Consider Ba2GdInSe5, which has a band gap of about 2.24 eV.

BaAlBO3F2 is an insulator. Its band gap is 7.52 eV.

How wide is the band gap in Ba3Si6O12N2? It's approximately 5.25 eV.

Na2Ba6Si46 is a metal ($E_g$ = 0 eV).

Ba0.35Sr0.65Si2 is characterized by a band gap of 1.15 eV.

How wide is the band gap in barium aluminum sulfide? It's about 4.1 eV.